Experimental results

## Tl2HgGeSe4 (I-42m)
Measured results
unit cell: a = 7.995 Å, c = 6.762 Å

## C10H5N2O (P-1, 296 K)
Measured results
unit cell: 10.30 Å³ per atom

## Y2Ti2O7 (Fd-3m, 293 K)
Measured results
unit cell: a = 10.099 Å, 11.70 Å³ per atom

## C4H3N (P-1, 298 K)
Measured results
unit cell: 10.20 Å³ per atom

## Cs3Mn4P12O36 (C2/m)
Measured results
unit cell: 14.48 Å³ per atom

## C11H9N2OS (P-1, 273 K)
Measured results
unit cell: 10.63 Å³ per atom

## BaLi2Mg2Si2 (R-3m, 293 K)
Measured results
unit cell: a = 4.578 Å, c = 26.052 Å, 22.52 Å³ per atom

## MnO2 (C2/m)
Measured results
unit cell: 9.73 Å³ per atom